- LaF3 (P-3c1): Ce3+ Stokes shift (experimental) 0.64 eV